The valence and conduction bands of CsNiI3 are separated by 1.47 eV. For Cs3Bi1.2Sb0.8Br9, $E_g$ = 2.47 eV. CsGaS3 is known to have a gap of around 2.78 eV. CsSnCl0.3Br2.7 is a semiconductor with a gap of about 1.87 eV.